Reported measurements

composition	value (measured) [kJ/kg]
BiCu3Cr4O12 (Im-3, powder, A-site ordered quadruple perovskite, 190 K): latent heat of the charge disproportionation and ferrimagnetic transition near 190 K, on cooling	5.23